Table 6. Bandgap of some solids
Material	Eg (eV)
La₃Pd₄Ge₄	0
K₂PdCl₄	1.83
Pd₁₆S₇	0
BiPdTe	0